{"formula": "Nd4Co2InGe4 (C2/m, 173 K)", "source": "measured", "unit cell": "a = 15.784 Å, b = 4.303 Å, c = 7.182 Å"}
{"formula": "BaN2 (C2/c, powder)", "source": "measured", "unit cell": "a = 7.175 Å, b = 4.396 Å, c = 7.239 Å"}
{"formula": "CeSi (Pnma)", "source": "measured", "unit cell": "a = 8.3 Å, b = 3.955 Å, c = 5.952 Å, 24.42 Å³ per atom"}
{"formula": "CrCuS2 (R3m, 300 K)", "source": "measured", "unit cell": "a = 3.481 Å, c = 18.697 Å, 16.35 Å³ per atom"}
{"formula": "Cr2AgTe4 (Fd-3m)", "source": "measured", "unit cell": "a = 11.371 Å, 26.25 Å³ per atom"}
{"formula": "Pr(BO2)3 (C2/c)", "source": "measured", "unit cell": "a = 9.85 Å, b = 8.096 Å, c = 6.41 Å"}
{"formula": "K5Zn4Sn5H4S17N (I-4m2, 293 K)", "source": "measured", "unit cell": "a = 13.814 Å, c = 9.682 Å, 25.66 Å³ per atom"}
{"formula": "NiH10S2N4O8 (P-1, 293 K)", "source": "measured", "unit cell": "8.51 Å³ per atom"}
{"formula": "C6H3O4N2Cl (P212121, 150 K)", "source": "measured", "unit cell": "a = 5.524 Å, b = 11.778 Å, c = 11.939 Å, 12.14 Å³ per atom"}
{"formula": "GaCuSnS4 (I-4, nanostructure)", "source": "measured", "unit cell": "a = 5.416 Å"}
{"formula": "MnSb2F12 (P-1)", "source": "measured", "unit cell": "14.37 Å³ per atom"}
{"formula": "C13H13BrN2O (P-1, 173 K)", "source": "measured", "unit cell": "10.23 Å³ per atom"}
{"formula": "YMnO3 (Pmn21, orthorhombic perovskite, ferroelectric E-type phase, P2_1nm setting, 21 K)", "source": "measured", "unit cell": "a = 5.246 Å, b = 5.83 Å, c = 7.33 Å"}
{"formula": "CeNiSb3 (Pbcm)", "source": "measured", "unit cell": "a = 12.634 Å, b = 6.204 Å, c = 18.37 Å, 24.00 Å³ per atom"}
{"formula": "NaCl (Fm-3m, 295 K)", "source": "measured", "unit cell": "a = 5.639 Å, 22.42 Å³ per atom"}
{"formula": "OsB2 (Pmmn, powder)", "source": "measured", "unit cell": "b = 4.685 Å"}
{"formula": "OsB2 (Pmmn, powder)", "source": "measured", "unit cell": "b = 4.686 Å"}
{"formula": "W0.95Nb0.05Se2 (P63/mmc)", "source": "measured", "unit cell": "a = 3.295 Å, c = 12.94 Å"}
{"formula": "MnS2 (Pa-3)", "source": "measured", "unit cell": "a = 6.097 Å, 18.89 Å³ per atom"}
{"formula": "GaTa4Se8 (P-421m, tetragonal distorted lacunar spinel, 10 K)", "source": "measured", "unit cell": "a = 10.344 Å, c = 20.688 Å"}
{"formula": "LaAl2Ag3 (P6/mmm)", "source": "measured", "unit cell": "a = 5.565 Å, c = 4.521 Å, 20.21 Å³ per atom"}
{"formula": "SnSe0.998Cl0.002 (Pnma)", "source": "measured", "unit cell": "a = 11.557 Å, b = 4.202 Å"}
{"formula": "K2WO8 (R-3c)", "source": "measured", "unit cell": "a = 11.598 Å, c = 25.36 Å, 14.92 Å³ per atom"}
{"formula": "ErAuAl4Ge2 (R-3m)", "source": "measured", "unit cell": "a = 4.207 Å, c = 30.717 Å"}
{"formula": "KTmS2 (R-3m)", "source": "measured", "unit cell": "c = 21.841 Å"}
{"formula": "NdAl3Pb2O8 (Pn-3m)", "source": "measured", "unit cell": "a = 9.514 Å, 15.38 Å³ per atom"}
{"formula": "ScPtAl (Pnma, powder)", "source": "measured", "unit cell": "b = 4.286 Å"}
{"formula": "SrAg (Pnma)", "source": "measured", "unit cell": "a = 16.558 Å, b = 4.788 Å, c = 6.385 Å, 31.64 Å³ per atom"}
{"formula": "SmFeO3 (Pnma, powder)", "source": "measured", "unit cell": "a = 5.595 Å, b = 7.707 Å, c = 5.399 Å"}
{"formula": "TiMn2 (P63/mmc)", "source": "measured", "unit cell": "a = 4.82 Å, c = 7.915 Å, 13.27 Å³ per atom"}
{"formula": "LaCoIn5 (P4/mmm)", "source": "measured", "unit cell": "a = 4.639 Å, c = 7.615 Å"}
{"formula": "Er5Co4Si14 (P21/c)", "source": "measured", "unit cell": "15.94 Å³ per atom"}